Some typical values of the forbidden gap are 2.9 eV for Na2ZnSe2, 4.9 eV for Cs2NaInCl6, 6.0 eV for NaAl11O17, 1.95 eV for Na8Mn2(Ge2Se6)2, 4.05 eV for Na3PS4, 2.92 eV for Na6CdS4, 3.9 eV for NaInO2, 3.25 eV for Na4SnS4, 0.47 eV for NaSbTe2 and 2.4 eV for NaIn5S8.